Cd2GaAgS4 (E_g = 2.28 eV) is a semiconductor. What is the band gap of Cu3Cd2In3S8? It is around 1.43 eV.